CsTaN₂
Band gap: 2.2 eV

Zn₃Ta₂O₈
Band gap: 4.5 eV

Sr₅Ta₄O₁₅
Band gap: 4.75 eV

Ba₂YTaO₆
Band gap: 4.6 eV

CsTaGeS₅
Band gap: 1.99 eV

Ba₂TbBiO₆
Band gap: 0.92 eV

TbMn₂O₅
Band gap: 1.4 eV

RbTb₂CuSe₄
Band gap: 1.62 eV

TbCrO₃
Band gap: 3.27 eV

Tb₂O₃
Band gap: 3.8 eV